AgTe4Au is metallic, so its forbidden gap is 0 eV. For TaPdTe5, the forbidden gap is zero. ZnCd4Te5 is a semiconductor with a forbidden gap of approximately 1.64 eV. K6CdTe4 exhibits a forbidden gap of 2.51 eV.